Measured properties

composition & method & unit cell \\
\hline
Zn0.75Co0.25S (P63mc, nanostructure) & experiment & a = 3.81 Å, c = 6.24 Å \\
In5As4P (F-43m, 300 K) & experiment & a = 6.022 Å \\
Sr2TiZrO6 (I4/mcm) & experiment & a = 5.674 Å, c = 8.013 Å \\
RbNd2CuS4 (Cmcm) & experiment & a = 4.076 Å, b = 13.954 Å, c = 13.964 Å, 24.82 Å³ per atom \\
AgPdF6 (P-1) & experiment & 13.19 Å³ per atom \\
Te3Pb2O8 (Cmcm, 293 K) & experiment & a = 19.522 Å, b = 7.121 Å, c = 18.813 Å, 16.76 Å³ per atom \\
Cu0.665Ga0.635Ge0.36S2 (I-42d) & experiment & a = 5.323 Å, c = 10.127 Å \\
GeH16C6N2Cl2 (P21/c, 120 K) & experiment & 10.10 Å³ per atom \\
TaMnGa (P63/mmc) & experiment & a = 4.976 Å \\
Pu3Co (Cmcm) & experiment & a = 3.475 Å, b = 10.976 Å, c = 9.22 Å, 21.98 Å³ per atom \\
K0.17Na0.83NbO3 (R3c, 150 K) & experiment & a = 5.536 Å, c = 13.755 Å \\
H8C5SN2O4 (P21/c, 120 K) & experiment & 9.71 Å³ per atom \\
Tb0.5Gd0.5Cu2 (Imma, 300 K) & experiment & a = 4.312 Å, b = 6.858 Å, c = 7.325 Å \\
RbCN5H (P21/c, 100 K) & experiment & 13.02 Å³ per atom \\
HoNiO3 (Pnma) & experiment & a = 5.51 Å, b = 7.425 Å, c = 5.181 Å, 10.60 Å³ per atom \\
Ca4.45Sr0.55Ir3O12 (P-62m) & experiment & a = 9.456 Å, c = 3.205 Å \\
MnH6O3F3 (P21/c, 293 K) & experiment & 9.83 Å³ per atom \\
C9H11NO2 (P-1, 293 K) & experiment & 9.14 Å³ per atom \\
Li1.2Nb0.2Fe0.6O2 (Fm-3m, powder, cation-disordered rocksalt) & experiment & a = 4.176 Å \\
LaNi2P2 (I4/mmm, 295 K) & experiment & a = 4.007 Å, c = 9.632 Å \\
C4H7O4N (P21, 100 K) & experiment & 8.23 Å³ per atom \\
ZnH4C4S4N6 (P212121, 293 K) & experiment & a = 8.268 Å, b = 11.152 Å, c = 11.23 Å, 13.62 Å³ per atom \\
C2H3O3 (P21, 100 K) & experiment & 8.66 Å³ per atom \\
CaZnF4 (I41/a) & experiment & a = 5.323 Å, c = 11.012 Å, 13.00 Å³ per atom \\